Table 8. Band gap of some solids
Material	$E_g$ (eV)
Re₃Si₅Y₂	0
Mn₅SiB₂	0
SiAs	1.45
Mg2Ge0.4Si0.6	0.75
CeCo₂Si₂	0
UIr₂Si₂	0
Ge0.8Si0.2	0.86
SrAuSi₃	0
Nb₅Si₃	0
SiP₂	2.0